{"formula": "FePd3 (Pm-3m): Pd fraction x in L12-ordered Fe(PdxPt1-x)3 below which the induced moments on the Pd and Pt atoms vanish, that is, once more than half of the Pd in FePd3 is replaced by Pt", "source": "experimental", "value [Pd fraction of the Pd/Pt sites]": 0.5}